| formula | band gap [eV], lab-measured |
|---|---|
| LaCl3 (P63/m) | 7.0 |
| InAs0.35Sb0.65 (F-43m, zinc blende, FTIR transmission, 300 K) | 0.11 |
| K2La2Ti3O10 (I4/mmm, powder, diffuse reflectance) | 3.43 |
| Bi4O7 (P-1, optical gap quoted from earlier work) | 1.89 |